| composition | value [degC], experimental |
|---|---|
| Zr (P63/mmc): Temperature at which the hcp (alpha, stable below) and bcc (beta, stable above) phases are in equilibrium at atmospheric pressure, in Zr with 50 at.% of its atoms replaced by Ti | 579 |
| LaNbO4 (I41/a, polycrystal, 91% dense): Ferroelastic transition temperature (tetragonal scheelite above, monoclinic fergusonite below) of LaNbO4 with 40% of Nb replaced by Ta and 2% of La by Sr; Ta raises it from about 500 degC in pure LaNbO4 | 802 |